ScTc₂ is a metallic conductor, and has no band gap. ScTlS₂ is a semiconductor whose band gap is around 1.51 eV. Scandium(III) selenide (Sc₂Se₃) is a semiconductor whose band gap is 2.13 eV. With a band gap of 3.5 eV, copper scandium oxide is a wide-gap material. Take the band gap of scandium(III) bromide (ScBr₃) to be approximately 3.5 eV. For Bi1.5Sb0.5Te1.7Se1.3, the band gap is 0.24 eV.